Reported measurements

C (Fd-3m, 300 K): In-plane carrier mobility at 300 K of bulk hexagonal graphite (P63/mmc), the layered phase of carbon, in place of diamond; the approximate value for graphite itself, not a difference, with electrons and holes not distinguished | lab-measured | value 15000 cm2/(V s)
LaCuO3 (R-3c, film, 295 K): Room-temperature Hall hole mobility of a metallic pseudocubic (110) LaCuO3 film under +0.8% biaxial in-plane epitaxial strain (positive is tensile; not uniaxial along [0001]), against 34 cm2/(V s) at -1.3%. Oxygen vacancy content may also differ between the films | lab-measured | value 5 cm2/(V s)